Si₃N₄ is an insulator with an energy gap of 5.05 eV.

PrRh₂Si₂ is a metallic conductor, and has no energy gap.

How wide is the energy gap in Li₂ZnSiS₄? It's 3.9 eV.

Ce₆Si₄S₁₇ (E_g = 2.56 eV) is a semiconductor.